LiGa₂Rh
Energy gap: 0 eV

Ga0.90In0.10Se
Energy gap: 1.92 eV

CoGa₂O₄
Energy gap: 3.55 eV

In0.82Ga0.18As
Energy gap: 0.54 eV

CuIn0.88Ga0.12Se2
Energy gap: 1.02 eV

Ge0.969Ga0.026Mo0.005O2
Energy gap: 4.6 eV

Ti₃GaO
Energy gap: 0 eV

BaGa₂GeS₆
Energy gap: 3.26 eV

CsGaSnS₄
Energy gap: 3.02 eV

CuGa0.95In0.05S2
Energy gap: 2.41 eV